How wide is the band gap in C22H18NPCuI? It's about 2.3 eV.

Sr3SbN is a semiconductor whose band gap is 1.15 eV.

Y3Si5N9O possesses a band gap of 4.0 eV.

Ti3N4 is characterized by a band gap of 0.93 eV.